AuIn₅Te₈ (Eg = 0.77 eV) is a semiconductor.

AgGa0.5In0.5Se2 has a 1.4 eV bandgap.